For caesium germanium iodide (CsGeI3), Eg = 1.6 eV.

Cs2HgSe2(H2O)2 exhibits a bandgap of 2.4 eV.